Er3GaS6
Band gap: 3.08 eV

Er(FeGe)2
Band gap: 0 eV

ErNi0.96Sb
Band gap: 0.1 eV

RbEr2AsS7
Band gap: 2.42 eV

ErPd2Sn
Band gap: 0 eV

Er2Fe3Si5
Band gap: 0 eV